Gap
- manganese(II) selenide: 2.5 eV
- CuGa0.25In0.75Se2: 1.13 eV
- tantalum triselenide (TaSe3): 0 eV
- NaZrCuSe3: 1.0 eV
- PbTe0.55Se0.35S0.1: 0.32 eV
- BGGSe (BaGa2GeSe6): 2.22 eV